Measured properties

[lab-measured] KI (Fm-3m): melting point = 958 K
[lab-measured] BaSe (Fm-3m): melting point = 2053 K
[lab-measured] C18H15NO2 (P21): melting point = 475 K
[lab-measured] U (Im-3m): melting point = 1406 K
[lab-measured] Mg2Ge (Fm-3m): melting point = 1375 K
[lab-measured] Pb2CdF6 (Fm-3m): melting point = 1023 K
[lab-measured] TlInTe2 (I4/mcm): melting point = 1045 K
[lab-measured] Na2WO4 (Fddd, powder): melting point = 972 K
[lab-measured] CaO (Fm-3m): melting point = 2886 K
[lab-measured] ZrFe2 (Fd-3m): melting point = 1946 K
[lab-measured] C6H8O4 (P-1): melting point = 376 K
[lab-measured] SiO2 (Fd-3m): melting point = 1996 K
[lab-measured] Cs3NdI6 (Fm-3m): melting point = 962 K
[lab-measured] C2H6O (Pc): melting point = 159 K